SbTaO4 is a wide-gap material whose gap is 3.7 eV. Strontium pyroantimonate is a wide-gap material with a gap of approximately 4.0 eV. Another example is platinum diantimonide, with a gap of 0.1 eV. Chromium monoantimonide (CrSb) has a gap of 0 eV. It is a metal. It takes approximately 4.52 eV to lift an electron across the gap of Ba2DySbO6. TlSbP2Se6 is a semiconductor. Its gap is about 1.68 eV. RbV3Sb5 is a metallic conductor, and has no gap. Sn3Sb2 has a gap of 0 eV. It is a metal. E_g(CdGa4Sb4Te) = 0.8 eV. Another example is cobalt triantimonide (CoSb3), with a gap of around 0.23 eV.